Energy gap
- BGGS: 3.26 eV
- Sm4GaSbS9: 2.23 eV
- Ir2Ga9: 0 eV
- Tb4GaSbS9: 2.44 eV
- Li0.95Zn0.05Ge1.95Ga0.05N3: 3.81 eV
- Ga0.6In0.4As: 0.9 eV